Table 6. Band gap of some solids
Material	Eg (eV)
zinc tantalate	4.36
zinc metavanadate (ZnV2O6)	2.09
CsZnPrTe3	2.12
ZnDy2S4	3.1
LaZnPO	1.5
Zn2BHO4	5.33